compound & method & unit cell \\
\hline
RbNdTe2 (R-3m) & experiment & a = 4.598 Å \\
CeSI (Pbca) & experiment & c = 7.35 Å \\
Sn4P3H6C2NO12 (P21/c, 293 K) & experiment & 13.00 Å³ per atom \\
HfCu5Sn2 (P63/mmc, polycrystal) & experiment & a = 4.296 Å \\
CoH8C6O4 (P2/c, 295 K) & experiment & 9.47 Å³ per atom \\
MgSc2Ga2 (P4/mbm, 293 K) & experiment & a = 7.158 Å, c = 3.917 Å, 20.07 Å³ per atom \\
Mn4Nb2O9 (P-3c1) & experiment & a = 5.177 Å, c = 14.168 Å, 10.96 Å³ per atom \\
Ir0.33Rh0.67 (Fm-3m) & experiment & a = 3.813 Å \\
DyCuSeO (P4/nmm) & experiment & c = 8.709 Å \\
K2TeBr1.2I4.8 (P21/c) & experiment & a = 7.91 Å, b = 8.07 Å, c = 13.77 Å \\
N2H12NiC6O6 (P21, 293 K) & experiment & 8.67 Å³ per atom \\
Zr0.93Se2 (P-3m1) & experiment & a = 3.769 Å, c = 6.144 Å \\
C8H2F5N2 (P-1, 100 K) & experiment & 10.82 Å³ per atom \\
LiSmAlF6 (P6322) & experiment & a = 5.079 Å, c = 10.405 Å, 12.91 Å³ per atom \\
LaTi0.5Ni0.5O3 (Pnma) & experiment & b = 7.86 Å \\
TbB2 (P6/mmm) & experiment & a = 3.296 Å, c = 3.889 Å, 12.20 Å³ per atom \\
LaCoO3 (R-3c, powder, 295 K) & experiment & a = 5.439 Å, c = 13.086 Å \\
Sn2Rh (I4/mcm) & experiment & a = 6.41 Å, c = 5.656 Å, 19.37 Å³ per atom \\
NaBH8O7 (P-1) & experiment & a = 6.837 Å \\
C6H11O2N (P21/c, 293 K) & experiment & 8.35 Å³ per atom \\
C14H16Ag2N6O8 (P-1, 153 K) & experiment & a = 8.076 Å, b = 8.084 Å, c = 8.808 Å \\
BaSn (Cmcm) & experiment & a = 5.31 Å, b = 12.485 Å, c = 4.65 Å \\
CsAg3Se2 (C2/m) & experiment & 26.02 Å³ per atom \\
BaTi0.5Mn0.5O3 (R-3m, powder, 12R-type perovskite, hexagonal setting, 300 K) & experiment & a = 5.691 Å, c = 27.915 Å \\
CoHg(SCN)4 (I-4) & experiment & c = 4.379 Å \\
FeH12C4S4N10 (P-1, 273 K) & experiment & 11.52 Å³ per atom \\
C18H10Ca2CuO14 (P-1, 296 K) & experiment & 10.48 Å³ per atom \\
KCoH3C3O6 (C2/c, 293 K) & experiment & 11.83 Å³ per atom \\
C9H9ClNO (P-1, 295 K) & experiment & 10.47 Å³ per atom \\
C6H6O4N3 (P21/c, 293 K) & experiment & 9.86 Å³ per atom \\
SeOF2 (Pca21) & experiment & a = 5.65 Å, b = 7.46 Å, c = 6.24 Å, 16.44 Å³ per atom \\
Nd4RuMg (F-43m, powder) & experiment & a = 13.995 Å \\